For Ba2CoWO6, the band gap is 2.46 eV.

What is the band gap of Co2Si? It has none, as it is a metal.

CoP2 is a narrow-gap material whose band gap is 0.34 eV.

LaCo9Si4 is metallic, so its band gap is 0 eV.

UCoGa5 has no band gap: it is a metal.

CoSn3 is metallic, so its band gap is 0 eV.